Measured properties

## Gd2Ti2O7 (Fd-3m): Approximate solubility limit of Al on the Ti site, as y in Gd2(Ti1-yAly)2O7: up to this level Al raises the oxygen-ion conductivity and lowers its activation energy; at higher levels the solubility limit is exceeded (confirmed by X-ray lattice parameters) and the conductivity drops sharply
Experimental results
value: 0.01 Al fraction y of the Ti sites